BiZn₂VO₆ ($E_g$ = 2.4 eV) is a semiconductor. V₅O₉ possesses a band gap of about 0.2 eV. V₃In has no band gap: it is a metal. What is the band gap of V₂AsC? It has none, as it is a metal. How wide is the band gap in V₄O₇? It's approximately 0.15 eV. V₈C₇ is a metal ($E_g$ = 0 eV). The accepted value for the band gap of NdVO₄ (zircon) is 3.72 eV. What is the band gap of HfV₂? It has none, as it is a metal. With a band gap of about 3.2 eV, ScV0.6P0.4O4 is a wide-gap material. The band gap of ScV0.4P0.6O4 is 3.61 eV.